Some typical values of the forbidden gap are 0 eV for Sr2MoO4, 3.38 eV for silver molybdate, 1.8 eV for Hg2Nb2O7 and 0.12 eV for hexavanadium tridecaoxide (V6O13).